Measured properties

| compound | electron mobility [cm²/(V s)], measured |
|---|---|
| Al0.00125Pb0.99875Te (Fm-3m, Hall, 300 K) | 1300 |
| Al0.75Ga0.25N (P63mc, 5.6e+18 carriers per cm³, Hall, 295 K) | 26 |
| C10H8 (P21/c, along b, 300 K) | 0.63 |
| CrN (Fm-3m, film, 75 nm, Hall, 295 K) | 19 |
| Hg0.783Cd0.217Te (F-43m, 3.6e+16 carriers per cm³, Hall, 296 K) | 10500 |
| Te (P3221, Hall, 295 K) | 1890 |
| Pb5.01Se2S3 (Fm-3m, Hall, 295 K) | 633 |
| In1.06Ga0.94As2 (F-43m, 295 K) | 10000 |
| TlBr (Pm-3m, drift, 295 K) | 24 |